Values from experiment

Q: What elastic constant C11 has been measured for K (Im-3m, 300 K)?
A: 3.7 GPa.

Q: What elastic constant C11 has been measured for NaBr (Fm-3m, 300 K)?
A: 39.65 GPa.

Q: What elastic constant C11 has been measured for HgCl (I4/mmm)?
A: 18.9 GPa.

Q: What elastic constant C11 has been measured for BN (P63/mmc, hexagonal layered)?
A: 819 GPa.

Q: What elastic constant C11 has been measured for InP (F-43m)?
A: 101 GPa.

Q: What elastic constant C11 has been measured for Fe0.696Ni0.304 (Fm-3m)?
A: 140.4 GPa.

Q: What elastic constant C11 has been measured for Fe2Ni (Fm-3m)?
A: 133.3 GPa.

Q: What elastic constant C11 has been measured for Al0.86Sc0.14N (P63mc)?
A: 354 GPa.